BaSO4 (Pnma) by measurement -> elastic constant C55 29.03 GPa
Mg2SiO4 (Imma) by measurement -> elastic constant C55 118 GPa
Ba2YCu3O7 (Pmmm) by measurement -> elastic constant C55 37 GPa
Mg2SiO4 (Pnma) by measurement -> elastic constant C55 80.88 GPa
C6H6 (Pbca, 250 K) by measurement -> elastic constant C55 1.97 GPa
Ca0.9988Sr0.0012CO3 (Pnma) by measurement -> elastic constant C55 40.9 GPa